## Sm2NiAl4Ge2 (I4/mmm, polycrystal)
Measured results
unit cell: a = 4.172 Å